Values from experiment

## BN (P63mc)
Measured results
Knoop hardness: 33 GPa